Table 2. Band-gap energy of some solids
Material	$E_g$ (eV)
Sr₂GaO₃CuS	2.43
Sr₂GaNbO₆	3.8
strontium yttrium oxide (SrY₂O₄)	6.1
Sr0.98Ba0.02SnO3	3.97
SrSnP	0
SrCuSF	3.1
strontium orthotitanate (Sr₂TiO₄)	3.52
strontium niobium oxynitride	1.8
SrPt₂As₂	0
SrCdGeS₄	2.6